Values from experiment

formula	band gap (experimental) [eV]
CdTe0.7Se0.3 (F-43m, film, Tauc plot from transmittance and reflectance)	1.4
Rb2TiCu2S4 (P42/mcm, optical absorption)	2.19